Cu2MnAl has a band gap of 0 eV. It is a metal. Mn3Ge is a metallic conductor, and has no band gap. The band gap of Mn3B4 is 0 eV, as it is metallic. The conduction band of BaMn2Sb2 lies approximately 0.41 eV above its valence band.